Values from experiment

Experiments find that C10H7F2N3O (P-1, powder) has a melting point of 377 K.

Experiments find that La7Ni3 (P63mc, polycrystal) has a melting point of 814 K.

Experiment gives DyCl3 (C2/m, powder) a melting point of 914 K.

Experiment gives PrSi (Pnma) a melting point of 1930 K.

Experiment gives BaMgF4 (Cmc21) a melting point of 1190 K.

Experiments find that KNH2 (Fm-3m) has a melting point of 611 K.

Experiments find that PuPd3 (Pm-3m) has a melting point of 1770 K.

Experiment gives CaF2 (Fm-3m) a melting point of 1690 K.

Experiments find that BaS (Fm-3m) has a melting point of 2510 K.

Experiments find that V2O5 (Pmmn, by drop calorimetry) has a melting point of 951 K.

Experiments find that FeCu2SnSe4 (I-42m, polycrystal) has a melting point of 957 K.

Experiments find that ICl (P21/c) has a melting point of 300 K.